ScTc2 has no band gap: it is a metal. ThTc2 has no band gap: it is a metal.